Consider CdGa₂S₂Se₂, which has a band gap of about 2.67 eV.

It takes 2.49 eV to lift an electron across the band gap of CdAg₂(PS₃)₂.